- CsLu7S11 (Cmce, 293 K): unit cell (lab-measured) a = 15.228 Å, b = 13.357 Å, c = 18.777 Å, 25.13 Å³ per atom
- H4C5IBrN2 (P21/c, 100 K): unit cell (lab-measured) 14.39 Å³ per atom
- K2PtCl6 (Fm-3m, 120 K): unit cell (lab-measured) a = 9.686 Å, 25.24 Å³ per atom
- Na2CaV4O12 (P4/nbm, powder): unit cell (lab-measured) a = 10.438 Å, c = 4.939 Å